{"formula": "Nb3Sn (Pm-3n, polycrystal): Distance from a Ti dopant on the Nb site to its 4 Sn neighbours, in Nb3Sn with 1.73 at.% Ti and 23.4 at.% Sn (Nb-Sn in undoped Nb3Sn by the same method: 2.948 Å)", "source": "measured", "value [A]": 2.91}
{"formula": "VO2 (P42/mnm, powder, 383 K): Shorter of two fitted V-O first-shell distances (3 O each) in undoped rutile VO2 at 110 °C, the Ge-free reference for a sample with 6% of V replaced by Ge", "source": "measured", "value [A]": 1.925}
{"formula": "RuO2 (P42/mnm, nanostructure): Approximate Ru-O distance (the host's bond, not Er-O) in Er-doped rutile RuO2 nanoparticles made with a nominal Er:Ru atomic ratio of 1:10, from the first-shell peak of the Ru K-edge EXAFS; reported as longer than in undoped RuO2", "source": "measured", "value [A]": 1.98}
{"formula": "Ru (Fm-3m, nanostructure, 190 K): Pt-Ru nearest-neighbour bond length at 190 K in fcc Ru nanoparticles (about 1.5 nm) holding 16.7 at.% Pt, mostly at surface sites; uncertainty 0.01 A, and longer than the Ru-Ru bond of 2.67 A in the same particles", "source": "measured", "value [A]": 2.7}
{"formula": "BaZrO3 (Pm-3m, powder, 300 K): Distance from Zr to a Ti atom on the neighbouring octahedral site at 300 K in cubic BaZr0.35Ti0.65O3 (65% of Zr replaced by Ti), ±0.02 Å and the same at 70% and 75% Ti; shorter than the 4.192 Å Zr-Zr spacing of undoped BaZrO3", "source": "measured", "value [A]": 4.07}
{"formula": "Zr (P63/mmc, polycrystal, 298 K): Lattice constant c of hcp Zr compressed to 3.10 GPa at 298 K, down from 5.146 A at zero pressure", "source": "measured", "value [A]": 5.104}
{"formula": "TiB2 (P6/mmm, film): Spacing d001 of the (0001) metal planes, along the stacking direction, inside a ZrB2 layer of a TiB2/ZrB2 superlattice of 3.76 nm period (about 5 to 6 metal planes per layer, Zr/(Zr+Ti) = 0.48), by HRTEM; against a reference 3.53 A for bulk ZrB2", "source": "measured", "value [A]": 3.57}
{"formula": "NiSi (Pmmn, polycrystal, 295 K): Lattice constant a (the longer axis of the pseudo-square plane) of Pmmn NiSi under 17.7 GPa of quasi-hydrostatic pressure at room temperature, down from 3.2742 A at zero pressure", "source": "measured", "value [A]": 3.2383}
{"formula": "K (Im-3m, 300 K): Cubic lattice constant of fcc potassium at 11.7 GPa and 300 K, just above the bcc-to-fcc transition, where its atomic volume is 0.448 of that of bcc potassium at ambient pressure", "source": "measured", "value [A]": 5.13}
{"formula": "CuGeO3 (Pmma, powder, 78 K): Mn-O bond length to the four basal (in-plane) O(2) atoms for Mn on the Cu site of CuGeO3 with 1.5% Mn, by EXAFS at 78 K; 7.3% longer than the host's Cu-O(2) bond of 1.942 A", "source": "measured", "value [A]": 2.08}
{"formula": "TePb (Fm-3m, 20 K): Ni-Te nearest-neighbour distance around dilute Ni (1e19 per cm3) in PbTe at 20 K, with about 5.3 Te neighbours; far shorter than the host's first-shell distance of 3.23 A. The local structure is NiTe2-like, with some Ni-Ni neighbours, and not that of Ni on an ideal Pb site", "source": "measured", "value [A]": 2.58}
{"formula": "Mn3Ge (P63/mmc, 295 K): Lattice constant c at room temperature, in the 120° antiferromagnetic state (Néel temperature 365 K); the value itself, not a change", "source": "measured", "value [A]": 4.3055}
{"formula": "Co3S4 (Fd-3m, powder, 295 K): Co-S bond length on the octahedral (6-fold) site when Ni replaces all the tetrahedral Co of Co3S4 (NiCo2S4), at room temperature, ±0.007 Å; it is 2.268 ± 0.013 Å in undoped Co3S4 in the same work, so the change is within the error", "source": "measured", "value [A]": 2.265}
{"formula": "Cr2CuSe4 (Fd-3m, powder): Mean bond length from the tetrahedral (Cu,In) site to Se in CuCr2Se4 with half of the Cu replaced by In (Cu0.5In0.5Cr2Se4)", "source": "measured", "value [A]": 2.475}
{"formula": "MnPd3 (I4/mmm, powder, 70 K): Lattice constant c (16-atom cell, four pseudocubic cells long) of MnPd3 in its collinear antiferromagnetic state at 70 K", "source": "measured", "value [A]": 15.586}
{"formula": "Mn3GaN (Pm-3m, film): Out-of-plane lattice parameter of a (001) film whose in-plane parameter is stretched to 3.916 A (about +0.46% biaxial tensile strain from the cubic bulk value of 3.898 A)", "source": "measured", "value [A]": 3.891}
{"formula": "MgTi2O5 (Cmcm, (Cmcm setting): Lattice constant a (Cmcm setting; c in Bbmm) at a hydrostatic pressure of 7.51 GPa, down from 3.7363 A at zero pressure", "source": "measured", "value [A]": 3.7029}
{"formula": "AlF3 (R-3c, powder, 295 K): Hexagonal lattice constant a of R-3c AlF3 compressed to 30.3 GPa, down from 4.9295 Å at ambient pressure", "source": "measured", "value [A]": 4.276}
{"formula": "Si (Fd-3m, powder): Lattice constant c of tetragonal β-tin Si formed from diamond-cubic Si, at the transition pressure (11.3 to 12.5 GPa) and room temperature", "source": "measured", "value [A]": 2.578}
{"formula": "Al2SiO5 (P-1): Lattice constant c of kyanite at 4.56 GPa hydrostatic pressure, down from 5.5738 A at ambient pressure", "source": "measured", "value [A]": 5.5299}
{"formula": "GeO2 (P3221): Lattice constant a of quartz-type GeO2 under 5.57 GPa of hydrostatic pressure (not biaxial strain), down from 4.9844 A at ambient pressure", "source": "measured", "value [A]": 4.75}
{"formula": "ZnSe (P63mc): Hexagonal lattice constant c of ZnSe in the wurtzite form, before any change to zinc blende (the value itself, not a difference)", "source": "measured", "value [A]": 6.54}
{"formula": "GaN (P63mc, film): Length of the Sc-N bond along c in wurtzite ScxGa1-xN at x = 0.035, longer than the 1.960 A of the same Ga-N bond in pure GaN", "source": "measured", "value [A]": 2.073}
{"formula": "ReB2 (P63/mmc, powder, 298 K): Lattice constant a under a quasi-hydrostatic pressure of 41.8 GPa at 25 degC, with some differential stress possible (2.8991 A at ambient pressure)", "source": "measured", "value [A]": 2.7954}
{"formula": "K2PdBr4 (P4/mmm, 290 K): Mean Pd–halogen bond length over the shared Br/Cl site in K2PdBr3.06Cl0.94 (24% of Br replaced by Cl), shorter than the 2.444 Å of pure K2PdBr4", "source": "measured", "value [A]": 2.422}
{"formula": "TiN (Fm-3m, film): (200) lattice plane spacing d200 (half the cubic lattice constant) of N-deficient TiN with 2.4 at.% B (of all atoms) on N sites; the spacing itself, up from 2.129 Å in B-free TiN0.87", "source": "measured", "value [A]": 2.142}
{"formula": "CeO2 (Fm-3m, powder, 295 K): Mean Nd–O first-shell distance around Nd on the Ce site in CeO2 with 30 mol% Nd and compensating oxygen vacancies (longer than the mean Ce–O distance of 2.3539 Å in the same sample)", "source": "measured", "value [A]": 2.4589}
{"formula": "MgF2 (P42/mnm): Lattice constant c at ambient conditions of the alpha-PbO2-type (Pbcn) phase made from rutile-type MgF2 at high pressure and temperature", "source": "measured", "value [A]": 5.048}
{"formula": "Na2S (Fm-3m, powder): Lattice constant b of the high-pressure anticotunnite phase of Na2S (Pnma, Z = 4), measured at 8.2 GPa and room temperature", "source": "measured", "value [A]": 4.12}
{"formula": "NbRu (P4/mmm, powder, 295 K): Lattice constant c (along the former tetragonal axis) of the centred orthorhombic phase of NbRu (51.1 at.% Ru) at room temperature, in the four-atom cell that is about √2 × √2 × 1 times the CsCl cell", "source": "measured", "value [A]": 3.401}
{"formula": "LaSi2 (I41/amd, 120 K): Length of the longer (Ga/Si)-(Ga/Si) bond, in the zigzag chains, averaged over the mixed site, in ThSi2-type LaSi2 with 42% of the Si replaced by Ga (LaGa0.84Si1.16), at 120 K", "source": "measured", "value [A]": 2.456}
{"formula": "Ce (Fm-3m): Lattice constant a of monoclinic alpha''-Ce at 56 kbar, in the two-atom body-centred (I2/m) cell, not the later four-atom C2/m cell", "source": "measured", "value [A]": 4.762}